Experimental results

Zr8CoNi3 (I4/mcm, in the basal plane, 303 to 573 K) | measured | linear thermal expansion coefficient 14.4 10⁻⁶/K
MnO (Fm-3m, 293 K) | measured | linear thermal expansion coefficient 11.4 10⁻⁶/K
Pt (Fm-3m, 273 K) | measured | linear thermal expansion coefficient 8.862 10⁻⁶/K
Ti3SiC2 (P63/mmc, powder, in the basal plane, 298 to 1073 K) | measured | linear thermal expansion coefficient 8.9 10⁻⁶/K